Reported measurements

| composition | band gap [eV], experimental |
|---|---|
| LiGaS2 (Pna21, orthorhombic Pna21, optical absorption) | 4.15 |
| Ba2GaSe4 (P21/c, UV/vis/NIR diffuse reflectance) | 1.63 |
| BiOBr (P4/nmm, nanostructure, tetragonal layered BiOBr, UV-Vis diffuse reflectance) | 2.73 |
| TlInS2 (C2/c, monoclinic layered, optical measurements, 300 K) | 2.23 |
| In2Se3 (R3m, alpha (3R), rhombohedral layered, scanning tunnelling spectroscopy, 300 K) | 1.25 |
| GaSe (P-6m2, band-edge photoluminescence peak) | 1.99 |
| Ga1.98Sn0.02O3 (Pna21, film, epsilon, UV-Vis optical absorption) | 4.9 |
| Eu2ZnGe2S6O (P-421m, powder, diffuse reflectance) | 2.35 |